compound, source, value [%]
"Al2O3 (R-3c): change in the first interlayer spacing (outermost Al to O) of the Al-terminated (0001) surface, relative to the bulk spacing (negative is a contraction)", measured, -63
"NaMgF3 (Pnma, polycrystal): Approximate relative change in the bulk modulus of NaMgF3 on going from orthorhombic Pnma to cubic Pm-3m, outside the softened region near the transition (847 degC under a load of up to 3 GPa), with moduli corrected to zero pressure (positive means cubic is stiffer)", measured, 7
"Te2Pd (P-3m1, 300 K): In-plane resistivity of PdTe2 at 300 K under 2.49 GPa of hydrostatic pressure, as a percentage of its ambient-pressure value (approximate; it falls smoothly with pressure)", measured, 80
"GaN (P63mc, film): Expansion of the Mn-N nearest-neighbour distance relative to the host lattice's cation-N distance, for Mn substituting Ga in wurtzite GaN below 1% Mn (positive = longer bond; uncertainty 0.5)", measured, 2.5
"Rb (Im-3m, 295 K): Abrupt rise in the electrical resistance of Rb at the room-temperature, pressure-driven transition from Rb-I (bcc) to Rb-II (fcc), relative to bcc just below the transition (positive means fcc is more resistive); upper end of the reported range of about 12 to 15%", measured, 15
"InSb (F-43m, film): Share of the Bi atoms that sit substitutionally on Sb sites, in InSb1-xBix with about 1.5% Bi (near the instrument's sensitivity limit)", measured, 98
"GeO2 (P3221, film): Out-of-plane expansion of the (11-20) spacing relative to bulk (2.491 to 2.506 A; positive = expansion) in a (11-20)-oriented quartz-type GeO2 film compressed in plane by an X-cut quartz substrate; the film is partly relaxed and its in-plane strain was not quantified", measured, 0.6
"Re (P63/mmc, surface, (100) face, hcp): contraction of first layer spacing d12, termination A", measured, 17
"RuPbO3 (Pnma, powder, 295 K): Size of the abrupt drop in cell volume of PbRuO3 on compression through the Pbnm to Pbn21 transition near 32 GPa at room temperature (positive means the volume shrinks)", measured, 6
"BeTe (F-43m, powder): Volume decrease of BeTe on going from zinc blende to the NiAs type at the pressure-induced transition, in percent (positive means the NiAs phase is denser)", measured, 11.5
LaSb (Fm-3m): Volume collapse of LaSb at the pressure-induced transition from rock salt (B1) to the primitive tetragonal phase near 11 GPa (positive means the volume decreases), measured, 10.1
"TlInTe2 (I4/mcm): Approximate rise in mass density from TlInTe2 to TlInTe2.05, whose excess Te is taken to be interstitial (positive means denser)", measured, 1.3
Al (Fm-3m): Relative change in atomic volume when Al goes from its high-pressure hcp phase to bcc at about 360 GPa under static compression (negative means bcc is denser), measured, -0.8
"Mg (P63/mmc, powder, 300 K): Size of the volume change (ΔV/V0, ±0.18%) when hcp Mg turns into the denser bcc Mg at room temperature, from mixed-phase patterns between 47 and 57 GPa; given as a positive magnitude", measured, 0.45
"Sn (Im-3m, polycrystal, 295 K): Drop in cell volume from bcc Sn to the coexisting hcp phase at about 168 GPa and room temperature (positive: hcp is denser)", measured, 1
"SnSe (Fm-3m, surface, (111) face, rock-salt): change of d23 relative to bulk layer spacing, Sn-terminated, best fit to LEED I-V", measured, 8.1
"C (Fd-3m): Decrease of the elastic constant C12 of diamond doped with 2000-3000 ppm boron, relative to natural diamond; positive means softer (the change is smaller than the ±9.6 GPa uncertainty on C12)", measured, 2.6
"NbCo2 (Fd-3m, powder): Total vacancy concentration (vacancies per atom, Nb and Co sites not distinguished) in stoichiometric C15 NbCo2 (33.3 at.% Nb) quenched from 1000 °C, taken as (X-ray density minus bulk density)/bulk density, so positive means vacancies; zero within the accuracy of about 0.08%", measured, -0.01
"Zr (P6/mmm, 300 K): Volume reduction of Zr on going from hcp (alpha) to P6/mmm (omega) near 5.5 GPa at room temperature; positive means that omega is denser than hcp", measured, 1.4
"FePd3 (Pm-3m, polycrystal, 300 K): Approximate relative decrease of the saturation magnetic moment at 300 K (not the low-temperature moment) as hydrostatic pressure rises from ambient to 6 GPa; positive means the moment falls", measured, 8.5
"SiO2 (P42/mnm, powder): Change in unit-cell volume of stishovite holding about 1.7 wt% water, relative to anhydrous stishovite, at ambient conditions (approximate; positive is expansion). The H is present as interstitial H2O and possibly OH at Si vacancies, not in place of O", measured, 0.4
"FeS (P63/mmc, powder): Abrupt relative change of the c axis (NiAs subcell) when NiAs-type (P63/mmc) FeS turns into troilite (P-62c) on cooling through 142 degC; positive means c is longer in troilite", measured, 1
"SiB3 (Imma, 100 K): Share of the Si2 site (the Si atoms that link neighbouring Si4 rhombi) occupied by Ge in β-Si0.806Ge0.194B3, where Ge replaces Si rather than B and prefers this site", measured, 23.4
"Si (Fd-3m, film): Rise in hole mobility of boron-implanted Si under the biaxial in-plane tension of a Si0.7Ge0.3 underlayer, relative to unstrained Si (positive = higher when strained; lower end of the reported range of about 30-40%; strain value not stated)", measured, 30